Gap
- LaNiBN: 0 eV
- thorium nitride fluoride: 3.0 eV
- SrMg3SiN4: 3.9 eV
- lithium gallium nitride (Li3GaN2): 4.15 eV
- SrSi6N8: 3.6 eV
- tin(IV) nitride: 1.55 eV
- gallium nitride: 3.4 eV
- lanthanum tantalum oxynitride: 2.0 eV
- zinc cyanamide (ZnCN2): 4.32 eV
- SrSiN2: 4.2 eV